Table 2. Band gap of some solids
Material	Eg (eV)
Cu2MgSn3S8	1.65
Sr18Ge9O5S31	3.61
HfS1.36Se0.64	1.66
Co3In2S2	0
titanium trisulphide (TiS3)	1.07
Zn5In2S8	2.84